By experiment, one obtains for CrReO4 (C2/m, powder) a unit cell of a = 9.348 Å, b = 5.697 Å, c = 4.612 Å. By experiment, one obtains for Sr2CrTaO6 (Fm-3m, powder, 295 K) a unit cell of a = 7.883 Å. Measurements on KAu(SO4)2 (C2/c) yield a unit cell of a = 11.098 Å, b = 7.242 Å, c = 9.411 Å. By experiment, one obtains for Ca3.33Nd0.67Bi3 (I-43d, cubic anti-Th3P4, 200 K) a unit cell of a = 9.609 Å. Measurements on Ba5Cd2Sb4O2 (C2/m, 200 K) yield a unit cell of 29.47 Å³ per atom. Measurements on Er2Rh3Ga (R-3m, polycrystal) yield a unit cell of c = 11.806 Å. By experiment, one obtains for C7H5NO2 (P-1, 293 K) a unit cell of 9.91 Å³ per atom. By experiment, one obtains for RbZnSb (P63/mmc, 100 K) a unit cell of c = 11.1 Å. Measurements on Ba7GeB3BrO13 (Pbam, 296 K) yield a unit cell of a = 7.477 Å, b = 20.381 Å, c = 11.175 Å, 17.03 Å³ per atom. Measurements on H5C3Cl3O (P21/c, 200 K) yield a unit cell of 13.82 Å³ per atom. Measurements on HoInCo4 (F-43m, powder, 300 K) yield a unit cell of a = 7.081 Å. By experiment, one obtains for K4EuP2S8 (Ibam, 168 K) a unit cell of a = 8.813 Å, b = 18.293 Å, c = 9.741 Å, 26.17 Å³ per atom. By experiment, one obtains for K4V5CdClO15 (P4) a unit cell of a = 9.097 Å, c = 5.331 Å, 16.97 Å³ per atom. Measurements on FeCr2S4 (Fd-3m, powder, 180 K) yield a unit cell of a = 9.989 Å. Measurements on PrAlO3 (R-3c) yield a unit cell of a = 5.35 Å, c = 13.047 Å, 10.78 Å³ per atom. Measurements on Cu3AsS4 (Pmn21, 293 K) yield a unit cell of a = 7.399 Å, b = 6.428 Å, c = 6.145 Å. Measurements on Li2PtF6 (P21/c) yield a unit cell of 11.02 Å³ per atom. Measurements on C3H6O3N2 (P21/c, 200 K) yield a unit cell of 9.85 Å³ per atom. Measurements on LiNb0.11Ta0.89O3 (R3c) yield a unit cell of a = 5.151 Å, c = 13.776 Å. By experiment, one obtains for GeBi4Te7 (P-3m1, powder, 300 K) a unit cell of a = 4.353 Å, c = 23.939 Å. By experiment, one obtains for C6H8O4 (P-1, 112 K) a unit cell of a = 3.873 Å, b = 5.655 Å, c = 8.378 Å. By experiment, one obtains for Rb2ZnCl4 (Pnma) a unit cell of a = 9.221 Å, b = 7.253 Å, c = 12.646 Å, 30.21 Å³ per atom. By experiment, one obtains for LiMoPO6 (Pbcn, 293 K) a unit cell of a = 12.114 Å, b = 8.925 Å, c = 8.739 Å, 13.12 Å³ per atom. Measurements on Co3V2O8 (Cmce, powder, orthorhombic Kagome-staircase, Cmca setting, 300 K) yield a unit cell of a = 6.034 Å, b = 11.49 Å, c = 8.3 Å.